Energy gap
- manganese phosphorus trisulfide: 3.0 eV
- Mn3SnC: 0 eV